The band gap of Cu2.09Zn1.06Ge0.95Se4 is 1.31 eV. It takes around 1.64 eV to lift an electron across the band gap of TaIrGe. The band gap of CePt4Ge12 is 0 eV, as it is metallic. The valence and conduction bands of cobalt orthogermanate are separated by around 3.16 eV. Pb0.88Ge0.12Se is a narrow-gap material whose band gap is 0.28 eV. The band gap of Cu0.645Ga0.615Ge0.38S2 is 2.28 eV. Consider CuGe2P3, which has a band gap of 0.9 eV. The band gap of GeS0.39Se0.61 (1.33 eV) is narrower than that of Cu2ZnSn0.5Ge0.5S4 (1.94 eV). The valence and conduction bands of Cu1.96Zn0.99Ge0.28Si0.74Se4 are separated by approximately 1.86 eV.